Li2CuMo2O8 is a semiconductor whose band gap is 1.54 eV. For NaLiZnS2, the band gap is about 3.41 eV. What is the band gap of LiMgN? It is around 3.3 eV. Li2PbGeS4 is known to have a band gap of 2.41 eV. LiEuAsS3 has a wider band gap (2.0 eV) than LiBiO3 (1.63 eV). Take the band gap of LiGaO2 to be about 5.6 eV. Li3Sb (hexagonal) is known to have a band gap of about 1.0 eV. Li3TaO4 has a band gap of about 4.65 eV. Li2In2GeS6 has a band gap of 3.45 eV.